Going from Pb7Bi4Se13 to Sn2SbS1.8Se0.2I3, the band gap rises from 0.29 eV to 1.6 eV. SnMo6Se8 is a metal (Eg = 0 eV). It takes around 1.74 eV to lift an electron across the band gap of CdSe. CsCdSmSe3's band gap is 2.47 eV. How wide is the band gap in Lu2EuSe4? It's 1.7 eV.